Values from experiment

Task: give the experimental result for Sr2Nd(FeO3)3 (C2/c, for Fe, 5 K).
Answer: ordered moment 2.25 μB

Q: What ordered moment has been measured for PrFeAsO (P4/nmm, at 5 K, by neutron diffraction, on a polycrystal, for Fe)?
A: 0.48 μB.

Q: What ordered moment has been measured for HgCr2S4 (Fd-3m, give or take 0.1, at 1.5 K, by neutron diffraction, on a powder, for Cr)?
A: 2.7 μB.

Q: What ordered moment has been measured for UPt2Si2 (P4/nmm, tetragonal CaBe2Ge2-type, for U, 2.3 K)?
A: 1.93 μB.

Q: What ordered moment has been measured for Ba2FeBiS5 (Pnma, powder, orthorhombic Pnma, for Fe)?
A: 3.78 μB.

Task: give the experimental result for Co(SbO2)2 (P42/mbc, for Co).
Answer: ordered moment 3.73 μB

Q: What ordered moment has been measured for LiNi0.5Mn1.5O4 (P4332, powder, cation-ordered cubic spinel, for Ni, 5 K)?
A: 1.6 μB.

Task: give the experimental result for NaFeGe2O6 (C2/c, at 2.5 K, by neutron diffraction, for Fe).
Answer: ordered moment 4.09 μB